Another example is ZnIn2S4 (hexagonal), with a bandgap of approximately 2.29 eV.

BaHf0.331Zr0.669S3 is a semiconductor. Its bandgap is 1.88 eV.

The valence and conduction bands of Na2SrSiS4 are separated by 3.87 eV.

Ag8GeS6 has a 1.39 eV bandgap.

Take the bandgap of La2S3 to be 2.8 eV.

The valence and conduction bands of GeS0.63Se0.37 are separated by approximately 1.42 eV.

Er2Ti2S2O5 is characterized by a bandgap of 1.94 eV.

NaCu5S3 is a narrow-gap material whose bandgap is 0.49 eV.

The bandgap of GeS (1.65 eV) is narrower than that of CuGaS2 (2.43 eV).